Bandgap
- LiCaAlF6: 12.65 eV
- AgF2: 2.2 eV
- CeSF: 2.08 eV
- PbVO2(SeO3)F: 2.69 eV